Measured properties

- Ca (Fm-3m, polycrystal, 293 K): resistivity (measured) 3.4 μΩ cm
- VB2 (P6/mmm, 295 K): resistivity (measured) 13 μΩ cm
- NiSi (Pnma, film, 295 K): resistivity (measured) 14 μΩ cm
- CoCrFeNi (Fm-3m, 300 K): resistivity (measured) 91 μΩ cm
- MnNiSb (F-43m, 300 K): resistivity (measured) 37 μΩ cm
- Co (P63/mmc, polycrystal, 273 K): resistivity (measured) 5.6 μΩ cm
- Pb (Fm-3m, polycrystal, 293 K): resistivity (measured) 21 μΩ cm
- PrPt2B2C (I4/mmm, in the basal plane, 295 K): resistivity (measured) 144 μΩ cm
- NaAl0.985Ga0.015Si (P4/nmm, in the basal plane, 300 K): resistivity (measured) 1700 μΩ cm
- LaNi2AsN (Cmcm, polycrystal, 295 K): resistivity (measured) 350 μΩ cm